Table 9. Band gap of some solids
Material	Eg (eV)
Be₂SiO₄	8.5
NpBe₁₃	0
MoBe₁₂	0
Nb₃Be₂	0
PuBe₁₃	0
RuBe₂	0
Cd0.95Be0.05Te	1.64
Be	0
FeBe₂	0
Nb₃Be	0